Measured properties

| compound | value [meV/kbar], measured |
|---|---|
| CdSe (F-43m, nanostructure): Pressure slope dE/dP of the absorption onset (quantum-confined gap, 2.2 eV at ambient pressure) in 4.5 nm zinc-blende CdSe nanocrystals, under hydrostatic pressure up to 50 kbar, ±0.2 meV/kbar; positive means the gap widens on compression | 4.5 |
| Bi2S3 (Pnma, 290 K): Hydrostatic pressure coefficient dE/dP of the lowest direct optical transition E1 of Bi2S3 (about 1.30 eV, at the absorption edge), up to 18 kbar at 290 K; negative means the direct gap narrows under compression | -5.5 |
| HfSe2 (P-3m1, 295 K): Linear hydrostatic pressure coefficient dE/dP of the room-temperature optical absorption edge of bulk 1T-HfSe2 (edge from squared absorption extrapolated to zero, which the authors assign to the direct transition at Gamma, not the indirect gap); negative means the edge falls with pressure | -7.89 |
| YbSe (Fm-3m, film): Rate at which the 4f-to-5d absorption edge (energy gap, about 1.5 eV at zero pressure) of YbSe falls under applied pressure up to 8 kbar; a positive number means the gap narrows on compression (pressure, not biaxial strain) | 9.8 |
| Bi2S3 (Pnma, 290 K): Hydrostatic pressure coefficient of the lowest direct optical transition E1 (the absorption-edge gap, about 1.30 eV) of Bi2S3 at 290 K, from a linear fit within 0-20 kbar; negative means the gap narrows under compression (hydrostatic, not uniaxial) | -5.5 |
| SnS (Pnma, 295 K): Hydrostatic pressure coefficient dE/dP of the direct gap seen with light polarised along the source's in-layer a axis, 295 K, up to 40 kbar; negative means the gap narrows under compression | -8.3 |
| SnS (Pnma, 295 K): Hydrostatic pressure coefficient dEg/dP of the lowest indirect band gap (1.049 eV at zero pressure), light polarised along the source's in-layer b axis, 295 K, up to 40 kbar; negative means the gap narrows under compression | -6 |
| WSe2 (P63/mmc): Hydrostatic pressure coefficient of the A exciton, the lowest direct transition at K (not the indirect fundamental gap), of bulk 2H-WSe2 at room temperature, below 20 kbar; positive means the transition energy rises under compression | 3.4 |